| composition | value [% of Mg replaced by Sc], measured |
|---|---|
| MgB2 (P6/mmm): Sc-rich edge of the miscibility gap in Mg1-xScxB2 reacted at 950 to 1280 degC (uncertainty 1 percentage point); between about 2% and 12% Sc, samples separate into Sc-poor and Sc-rich phases, and a solid solution forms from 12% to 27% | 12 |